Band gap
- AgF: 2.8 eV
- LaS0.254Se0.746F: 2.28 eV
- C20H6F12N2S2: 2.91 eV
- CF0.5: 2.2 eV
- BaCuSF: 3.2 eV
- Zn2NF: 2.8 eV
- Sr3Ti2O5F4: 3.51 eV
- SnB2O3F2: 5.1 eV
- GdSF: 2.53 eV
- NiF2: 9.0 eV